Experimental results

## Kr (Fm-3m, film)
Experimental results
electron affinity: 0.3 eV

## Cu2BaSnS4 (P31, film, trigonal)
Experimental results
electron affinity: 3.28 eV